composition, source, value [m/s]
"InAs (F-43m): Longitudinal sound velocity along [111], sqrt((C11+2C12+4C44)/(3*density)), in In0.205Ga0.795As (79.5% of the In of InAs replaced by Ga); it rises with Ga content (uncertainty 34 m/s)", measured, 5110